B12As2 has an energy gap of 3.47 eV.

Another example is Zn3As2, with an energy gap of 0.93 eV.

AsP (E_g = 0.23 eV) is a narrow-gap material.

SbAs has no energy gap: it is a metal.

The accepted value for the energy gap of Ga0.6In0.4As is approximately 0.9 eV.

For ZrAs, the energy gap is zero.

For AgAsS2, the energy gap is around 2.08 eV.

The accepted value for the energy gap of As is about 0.3 eV.

Consider Ba2As2Se5, which has an energy gap of approximately 1.45 eV.

KCa2Fe4As4F2 has an energy gap of 0 eV. It is a metal.